Table 9. Energy gap of some solids
Material	E_g (eV)
Mg3P2	1.6
MnGa2Se4	2.5
MnZn(GeN2)2	2.6
LiMn2O4	1.2
TbMn2O5	1.4
Cs4MnSb2Cl12	2.98